| Compound | Eg (eV) |
|---|---|
| CaPtIn₂ | 0 |
| InPt₃ | 0 |
| BaPtSi₃ | 0 |
| LaPt₄Ge₁₂ | 0 |
| PtZr | 0 |
| NbPtGe | 0 |